composition	elastic constant C11 (experimental) [GPa]
CrB2 (P6/mmm, 300 K)	583.7
TbVO4 (I41/amd)	240
Ni2MnGa (Fm-3m)	152
CeRu2Si2 (I4/mmm, tetragonal ThCr2Si2-type, 300 K)	214.5
La2CuO4 (Cmce, orthorhombic)	174.7
Mo5SiB2 (I4/mcm)	480
Li0.95Mg0.05 (Im-3m, 298 K)	15.3
InI (Cmcm)	26.5
Nb0.28Mo0.72 (Im-3m, 298 K)	414.4
CaF2 (Fm-3m, 300 K)	161.2
LiF (Fm-3m, 300 K)	111.2
MgF2 (P42/mnm, 300 K)	140.8